Table 4. Band gap of some solids
Material	$E_g$ (eV)
ytterbium nickel borocarbide	0
Cr₂₃C₆	0
Nb₆C₅	0
tungsten hemicarbide (W₂C)	0
C (diamond)	5.47
vanadium(IV) carbide	0
CH₆BF₄N₃	6.42
chromium germanium carbide (Cr₂GeC)	0
Mo₃C₂	0
Na₂FeH₄C₅(N₂O)₃	2.45